Table 3. Band gap of some solids
Material	Eg (eV)
CdYb2S4	2.5
Sn3Se5S	1.41
zirconium trisulfide	2.1
CuLa3GeS7	2.57